Sc3IrC4 (C2/m) by measurement -> unit cell 11.57 Å³ per atom
C6H2IN2S (Fdd2, 296 K) by measurement -> unit cell a = 20.892 Å, b = 33.38 Å, c = 3.942 Å, 14.32 Å³ per atom
DyCo3B2 (P6/mmm) by measurement -> unit cell a = 5.065 Å, c = 3.005 Å, 11.13 Å³ per atom
MnCo2Si (Fm-3m) by measurement -> unit cell a = 5.62 Å, 11.09 Å³ per atom
NiCo2O4 (Fd-3m, powder, cubic spinel) by measurement -> unit cell a = 8.11 Å
TiB2 (P6/mmm) by measurement -> unit cell a = 3.029 Å, c = 3.228 Å, 8.55 Å³ per atom
CsIO2F2 (Pca21) by measurement -> unit cell a = 8.781 Å
RuS2 (Pa-3) by measurement -> unit cell a = 5.611 Å, 14.72 Å³ per atom
YAgGa (Imma) by measurement -> unit cell a = 4.537 Å, b = 7.059 Å, c = 7.816 Å
ErMgNi4 (F-43m, powder) by measurement -> unit cell a = 6.963 Å
NaV2O5 (Fmm2) by measurement -> unit cell a = 7.222 Å, b = 22.606 Å, c = 19.01 Å, 12.12 Å³ per atom
Cs4BiSbCl12 (I41/amd, powder) by measurement -> unit cell a = 10.492 Å, c = 21.102 Å
LiZnPO4 (Cc) by measurement -> unit cell 12.02 Å³ per atom
BaNd2ZnO5 (I4/mcm, powder, 300 K) by measurement -> unit cell a = 6.763 Å, c = 11.542 Å
C5H2NS3 (P-1, 295 K) by measurement -> unit cell 14.64 Å³ per atom
MnTe (P63/mmc) by measurement -> unit cell a = 4.155 Å, c = 6.711 Å, 25.08 Å³ per atom